Consider BaGa2SiS6, which has a band gap of 3.75 eV. ZrNi2Ga is a metal ($E_g$ = 0 eV). Fe3Sc2Si5 is metallic, so its band gap is 0 eV. FeVO4 is a semiconductor whose band gap is 2.1 eV. KCa2Fe4As4F2 is a metal, with no band gap. GdFe2BiO6 has a band gap of around 1.8 eV.